| Crystal | Bandgap (eV) |
|---|---|
| EuIr₂Si₂ | 0 |
| EuCuBi | 0 |
| EuNi₂P₂ | 0 |
| EuScCuS₃ | 1.63 |
| HgEuGeSe₄ | 1.97 |
| Cu₂EuGeS₄ | 2.32 |
| europium monoxide | 1.12 |
| LiEuPSe₄ | 2.0 |
| EuCuAs | 0 |
| Eu(CdSb)₂ | 0.52 |